$E_g$(Ru2Si3 (orthorhombic)) = 1.08 eV. Consider Cu6Si6O24H12, which has a bandgap of approximately 3.8 eV. The valence and conduction bands of Sr2Si5N8 are separated by 4.68 eV. Ba3SiO possesses a bandgap of 0.62 eV. For gadolinium orthosilicate, the bandgap is 5.95 eV. Lutetium monosilicate has a 6.6 eV bandgap.